Measured properties

SnO2 (P42/mnm): Hydrostatic pressure derivative of the elastic constant C12, dC12/dP at zero pressure, from data up to 14.6 GPa (positive: stiffens under compression) by measurement -> value 4.2 GPa/GPa